The bandgap in ScV0.4P0.6O4 amounts to 3.61 eV. The bandgap of Y4Ti(SeO)4 is about 0.32 eV. Ba3Fe2O5Cu2S2 is a semiconductor with a bandgap of approximately 1.03 eV. With a bandgap of around 3.21 eV, Ti0.995V0.005O2 is a wide-gap material. EuC4O4 is a semiconductor whose bandgap is 2.64 eV. SrGeOS2 is a wide-gap material. Its bandgap is 3.9 eV.